Reported measurements

- NbNi2BO6 (Pnma): unit cell (measured) a = 10.057 Å, b = 8.618 Å, c = 4.49 Å, 9.73 Å³ per atom
- La3Pr(CoP)8 (I4/mmm, 295 K): unit cell (measured) a = 3.826 Å, c = 10.903 Å
- BaNaAlF6 (Pna21): unit cell (measured) a = 18.643 Å, b = 5.437 Å, c = 9.892 Å, 13.93 Å³ per atom
- SrAgTeF (P4/nmm): unit cell (measured) a = 4.34 Å
- NbP (I41md): unit cell (measured) a = 3.332 Å
- Y2Rh3Ge (R-3m): unit cell (measured) a = 5.552 Å, c = 11.82 Å
- La3Ga2Ni4 (C2/m): unit cell (measured) 19.89 Å³ per atom
- Cs2Nb3PSeO19 (P-1, 296 K): unit cell (measured) 18.96 Å³ per atom
- RbCSO3F3 (Cm, 298 K): unit cell (measured) 16.37 Å³ per atom
- NaGdP2H2CO7 (P21/c, 100 K): unit cell (measured) 11.86 Å³ per atom
- KGa3 (I-4m2): unit cell (measured) a = 6.278 Å, c = 14.799 Å, 24.30 Å³ per atom
- ErCr6Ge6 (P6/mmm, polycrystal, 295 K): unit cell (measured) a = 5.151 Å, c = 8.262 Å
- C12H11Cl3CoN6 (P-1, 100 K): unit cell (measured) a = 6.717 Å, b = 9.674 Å, c = 12.513 Å
- Eu2Zn2P3 (C2/m, 200 K): unit cell (measured) a = 15.653 Å, b = 4.127 Å, c = 11.552 Å
- Mn3As2H24S6N12 (P-1, 293 K): unit cell (measured) 11.03 Å³ per atom
- K4UC3O11 (C2/c): unit cell (measured) 15.09 Å³ per atom